SrHgSnS4
Band gap: 2.72 eV

MnSb2S4
Band gap: 1.0 eV

ScS
Band gap: 0 eV

CuIn5S8
Band gap: 1.3 eV

Cu2ZnSn0.5Si0.5S4
Band gap: 1.7 eV

CdMo6S8
Band gap: 0 eV

Cu2ZnSnS0.92Se3.08
Band gap: 1.19 eV

CdGa2S4
Band gap: 3.44 eV

Sc2S3
Band gap: 2.8 eV

Na2Ga2GeS6
Band gap: 3.29 eV